The valence and conduction bands of ZrGeTe4 are separated by 0.5 eV. GeSbBiTe4 has a 0.2 eV band gap.